The forbidden gap of Cu3NbS3.4Se0.6 is around 2.44 eV. Take the forbidden gap of BaGa2SnSe6 to be around 1.95 eV. E_g(Ba2InSbSe5) = 1.92 eV. Se (hexagonal) is known to have a forbidden gap of 1.8 eV.